Reported measurements

composition	unit cell (measured)
NaNdTe2 (R-3m, powder, alpha-NaFeO2 type, rhombohedral, 300 K)	a = 4.51 Å, c = 22.46 Å
TbCo4Al (P6/mmm, 295 K)	a = 4.97 Å, c = 4 Å
CuAgSe (Pmmn)	a = 4.11 Å, b = 4.07 Å, c = 6.31 Å
EuI2 (P21/c, powder)	a = 7.63 Å, b = 8.25 Å, c = 7.91 Å
Ag2In2SiSe6 (Cc)	a = 12.67 Å, b = 7.46 Å, c = 12.61 Å
AmB6 (Pm-3m)	a = 4.12 Å
AgBiP2Se6 (R-3, 293 K)	a = 6.65 Å, c = 39.62 Å, 25.3 Å³ per atom
Rb2TcF6 (P-3m1, 200 K)	a = 5.95 Å, c = 4.76 Å, 16.2 Å³ per atom
LiH4C3O5S (P-1, 295 K)	10.1 Å³ per atom
HfPdGa (P-62c)	a = 7.16 Å
K1.6Rb0.4PdC2 (P-3m1, 295 K)	a = 5.15 Å, c = 5.29 Å
GdVO4 (I41/amd)	a = 7.19 Å, c = 6.33 Å, 13.6 Å³ per atom
CaFe2As2 (I4/mmm, tetragonal ThCr2Si2-type, 297 K)	c = 11.73 Å
LiMgAs (F-43m, powder, cubic MgAgAs type (C1b, half-Heusler))	a = 6.18 Å
CrC14NO5F7 (P21/c, 173 K)	14.0 Å³ per atom
HoB2C2 (P4/mbm, polycrystal)	c = 3.54 Å